Laboratory data

| compound | value [kJ/mol], lab-measured |
|---|---|
| AlHO2 (Pnma, powder): Gibbs energy rise on changing diaspore (Pnma) to boehmite (layered gamma-AlOOH), per mole of AlOOH; low end of the 2 to 6 kJ/mol range of published thermodynamic data (positive means diaspore is more stable) | 2 |
| Al2CoO4 (Fd-3m, powder): Quadratic coefficient beta of the Co-Al cation disordering enthalpy of CoAl2O4, dH = alpha*x + beta*x^2 per mole of formula units (x = inversion parameter, the number of Co-on-Al plus Al-on-Co antisite pairs per formula unit; alpha = 45.3 kJ/mol). Negative means each further antisite pair costs less as inversion grows. Uncertainty 1.2 kJ/mol; fitted to measured x from 0.11 to 0.25 | -18.3 |